The conduction band of La₃TaO₇ lies approximately 4.6 eV above its valence band. AgAs₂La is a metal, with no energy gap. Another example is LaSF, with an energy gap of approximately 2.8 eV. It takes about 1.0 eV to lift an electron across the energy gap of LaOBiS₂. La₂TeO₆ is a wide-gap material whose energy gap is 4.3 eV. The energy gap of LaRh₂ is 0 eV, as it is metallic.